[measured] BaTiO3 (P4mm): highest zone-centre phonon = 515 cm⁻¹
[measured] Na5Tb(WO4)4 (I41/a, powder): highest zone-centre phonon = 935 cm⁻¹
[measured] GaTe (P63/mmc, film, 9 nm): highest zone-centre phonon = 287 cm⁻¹
[measured] Hg0.72Cd0.28Te (F-43m, 300 K): highest zone-centre phonon = 156 cm⁻¹
[measured] Li3PO4 (Pmn21, powder): highest zone-centre phonon = 1090 cm⁻¹
[measured] In0.4Ga0.6As (F-43m): highest zone-centre phonon = 260 cm⁻¹
[measured] HfSiO4 (I41/amd): highest zone-centre phonon = 1020 cm⁻¹
[measured] Nb12WO33 (C2, powder): highest zone-centre phonon = 992 cm⁻¹
[measured] TiO2 (C2/m, nanostructure): highest zone-centre phonon = 857 cm⁻¹
[measured] WSe2 (P63/mmc): highest zone-centre phonon = 310 cm⁻¹
[measured] MgWO4 (P2/c, wolframite): highest zone-centre phonon = 917 cm⁻¹
[measured] NaLaNb2O7 (I4/mmm, powder): highest zone-centre phonon = 930 cm⁻¹